For ZnSc₂S₄, the gap is 2.1 eV. Mg(ScSe₂)₂ is a semiconductor with a gap of about 2.3 eV.